CuAlS₂
Band gap: 3.5 eV

CsCuZrS₃
Band gap: 1.42 eV

BaCu₂S₂
Band gap: 2.3 eV

Cu₂CdGeSe₄
Band gap: 1.2 eV

CuFeS₂
Band gap: 0.53 eV

Cu₃AsS₄
Band gap: 1.24 eV

CuSbPbS1.5Se1.5
Band gap: 1.06 eV

CuAgZnSnS₄
Band gap: 1.4 eV

Cu₂WO₄
Band gap: 1.97 eV

In2Cu0.9AgTe4
Band gap: 0.89 eV